Reported measurements

Q: What saturation moment per atom has been measured for CoFe2O4 (Fd-3m, nanostructure, 4.2 K)?
A: 0.48 μB.

Q: What saturation moment per atom has been measured for HoInCo4 (F-43m, 5 K)?
A: 0.91 μB.